Band gap
- Ag0.25Zn0.75: 0 eV
- ZnO: 3.35 eV
- Ba2La2Zn(WO6)2: 3.75 eV
- FeZnMo3O8: 1.2 eV
- ZnTe: 2.26 eV
- ZnEuGeS4: 2.26 eV